Measured properties

When PbMoO4 (I41/a) is measured, the formation enthalpy is -1052 kJ/mol.